Some typical values of the bandgap are 3.26 eV for antimony dioxide (SbO₂), 2.71 eV for Bi₃SbO₇, 1.6 eV for aluminum antimonide, 0.17 eV for Bi(SbTe₂)₃, 1.5 eV for Sn₂SbS₂I₃ and 2.45 eV for Cs3Bi0.8Sb1.2Br9.